CuAl0.75Ga0.25O2 is a wide-gap material. Its band gap is 3.17 eV.

Li3AlN2 exhibits a band gap of about 4.4 eV.